Band-gap energy
- LuFeO3: 2.06 eV
- LiTaO3: 4.7 eV
- CH4N2O: 6.18 eV
- Mn4Ta2O9: 3.5 eV
- Ni0.5Zn0.5Fe2O4: 2.02 eV
- EuC4O4: 2.64 eV